{"formula": "Bi2Te3 (R-3m, infrared transmission and reflection)", "source": "experimental", "optical gap [eV]": 0.2}